The band gap of CsSnBr0.99Cl2.01 is 2.42 eV. For Cs3Sb0.26Bi1.74Cl9, the band gap is about 2.95 eV. $E_g$(Cs2Au2I6) = 1.31 eV. The valence and conduction bands of CsSn0.28Ge0.72Br3 are separated by approximately 2.3 eV.